Table 2. Band-gap energy of some solids
Material	E_g (eV)
Ca₂Si₅N₈	4.96
CaHg	0
CaRh₂	0
Ca₃Ir₄Ge₄	0
CaI₂	6.0
CaGe₃	0